It takes approximately 3.85 eV to lift an electron across the bandgap of BiPO₄ (P21/c).

The bandgap of HgBi₂S₄ is 1.41 eV.